With a bandgap of 2.29 eV, ZnIn₂S₄ (hexagonal) is a semiconductor.

For Sr(ZnSb)₂, the bandgap is around 0.27 eV.

Eu₂ZnGe₂S₆O's bandgap is 2.35 eV.

With a bandgap of 3.5 eV, ZnAl₂Se₄ is a wide-gap material.